The valence and conduction bands of ZnGeGaN3 are separated by around 3.03 eV. What is the band gap of BaZnSnS4? It is around 3.25 eV. Take the band gap of KZn2BO3Cl2 to be 6.39 eV. Cu0.7Zn0.3 is metallic, so its band gap is 0 eV. The band gap of K2ZnSn2Se6 is 1.71 eV. The band gap of zinc manganese oxide (1.7 eV) is narrower than that of Mg0.27Zn0.73O (3.92 eV). $E_g$(Zn2In2O5) = 2.9 eV. $E_g$(copper zinc silicon selenide) = 2.2 eV. CeMgZn2 is a metallic conductor, and has no band gap.